Experiment gives Gd3Ga5O12 (Ia-3d) an elastic constant C11 of 286 GPa.

Experiments find that KMgF3 (Pm-3m) has an elastic constant C11 of 138 GPa.

Experiment gives TaSi2 (P6222) an elastic constant C11 of 375 GPa.

Experiments find that TiSe2 (P-3m1) has an elastic constant C11 of 120 GPa.

Experiments find that BN (F-43m) has an elastic constant C11 of 820 GPa.

Experiment gives B5.6C (R-3m) an elastic constant C11 of 543 GPa.

Experiments find that Mn0.98Mg0.01Ca0.01CO3 (R-3c) has an elastic constant C11 of 224 GPa.

Experiments find that Fe84.59Ga15.4N0.01 (Im-3m) has an elastic constant C11 of 199 GPa.